Table 1. Band gap of some solids
Material	$E_g$ (eV)
BaGa2SiSe6	2.88
BaZrO3	5.3
BaIrO3	0.15
Ba(CuSe)2	1.63
Cu2BaSnSe3S	1.55
Ba2SnS5	2.38